Consider Bi₂Te₃, which has a band gap of 0.15 eV.

It takes approximately 3.3 eV to lift an electron across the band gap of BaBi₄Ti₄O₁₅.

CaBi₂ is a metal, with no band gap.

The conduction band of BiS₂ lies around 1.1 eV above its valence band.